Cu₂EuGeSe₄
Band gap: 1.74 eV

EuZn₂Sb₂
Band gap: 0.45 eV

KEuPSe₄
Band gap: 1.88 eV

EuRu₄Sb₁₂
Band gap: 0 eV

Cu₂EuGeS₄
Band gap: 2.32 eV

EuTe
Band gap: 2.0 eV

HgEuSnS₄
Band gap: 2.14 eV

Ba0.999Eu0.001ClI
Band gap: 6.26 eV

Eu(CdP)₂
Band gap: 1.23 eV

EuNiGe₃
Band gap: 0 eV